For Hg₃S₂Cl₂, Eg = 2.56 eV. How wide is the band gap in Cs₂SnI₂Cl₂? It's around 2.62 eV. Rubidium tetrachloroaurate is characterized by a band gap of 2.37 eV. Sr₃Fe₂Cl₂O₅ is a semiconductor whose band gap is around 2.2 eV. Pr₃WO₆Cl₃ has a band gap of 3.34 eV. Copper(I) chloride exhibits a band gap of 3.4 eV. Consider RbZn₂BO₃Cl₂, which has a band gap of 6.26 eV. Bi₃O₄Cl's band gap is approximately 2.8 eV. What is the band gap of stannous chloride? It is approximately 3.9 eV. Potassium chloride is an insulator with a band gap of approximately 8.5 eV.